B2O3 is an insulator whose band gap is 9.0 eV.

MoC0.5B0.5 has a band gap of 0 eV. It is a metal.

It takes approximately 4.55 eV to lift an electron across the band gap of Bi(BO2)3.

La2CaB10O19 is an insulator with a band gap of 8.3 eV.

B6Si possesses a band gap of approximately 0.5 eV.

YbB6 is a narrow-gap material with a band gap of approximately 0.3 eV.